Iron monosilicide (Eg = 0.06 eV) is a narrow-gap material.

Si2Sb2Te5 exhibits a band gap of approximately 0.62 eV.

For CePtSi, the band gap is zero.

For La5Si3, the band gap is zero.

Manganese silicon nitride (MnSiN2) is a wide-gap material. Its band gap is 3.5 eV.

What is the band gap of CeFe9Si4? It has none, as it is a metal.

The conduction band of zinc silicon phosphide (ZnSiP2) lies around 2.1 eV above its valence band.

TaGe1.5Si0.5 has no band gap: it is a metal.

Ag2SrSiS4 is characterized by a band gap of 2.08 eV.

Rhenium monosilicide (ReSi) has no band gap: it is a metal.